CuFeSb (P4/nmm, powder, for Fe) by measurement -> ordered moment 1.5 μB
CeFeAsO (Cmme, powder, orthorhombic Cmma, for Fe) by measurement -> ordered moment 0.8 μB
Ba4Ru3O10 (Cmce, powder, for Ru) by measurement -> ordered moment 1 μB
LaCo5 (P6/mmm, powder, for Co, 293 K) by measurement -> ordered moment 1.8 μB
HoTiGe (P4/nmm, at 2 K, by neutron diffraction, on a powder, for Ho) by measurement -> ordered moment 10 μB
Ba2MnWO6 (Fm-3m, powder, cubic double perovskite, for Mn, 2 K) by measurement -> ordered moment 4.5 μB
PrMgSn (Pnma, polycrystal, for Pr, 2 K) by measurement -> ordered moment 3 μB
Nb3CoS6 (P6322, powder, for Co, 10 K) by measurement -> ordered moment 1.6 μB
UAs (Fm-3m, for U) by measurement -> ordered moment 2.2 μB
MnRhAs (P-62m, hexagonal Fe2P-type, for Mn, 6 K) by measurement -> ordered moment 3.5 μB
La3Ni2O7 (Cmcm, powder, for Ni, 4 K) by measurement -> ordered moment 0.66 μB
Sm2CuO4 (I4/mmm, roughly, by neutron diffraction, for Sm) by measurement -> ordered moment 0.37 μB
Eu0.95Fe4Sb12 (Im-3, for Fe, 2.3 K) by measurement -> ordered moment 0.21 μB
Ni2MnIn (Fm-3m, for Mn, 15 K) by measurement -> ordered moment 3.7 μB
InCrO3 (Pnma, at 1.5 K, by neutron diffraction, on a polycrystal, for Cr) by measurement -> ordered moment 2.5 μB
U2Pd2In (P4/mbm, for U) by measurement -> ordered moment 1.4 μB